Take the band gap of La2MnNiO6 to be 1.4 eV. For ScV0.4P0.6O4, the band gap is 3.61 eV. BiYWO6 is characterized by a band gap of approximately 2.71 eV. With a band gap of 0.2 eV, NdNiO3 is a narrow-gap material. Burnt lime (CaO) exhibits a band gap of 7.0 eV. Take the band gap of Sr2GeGa2S6O to be about 3.15 eV. Consider scandia (Sc2O3), which has a band gap of about 6.0 eV. Bismuth zirconate (Bi2Zr2O7) is a semiconductor. Its band gap is approximately 2.27 eV. The conduction band of CaV2O4 lies around 0.07 eV above its valence band. The valence and conduction bands of Sb2PbO6 are separated by 3.54 eV.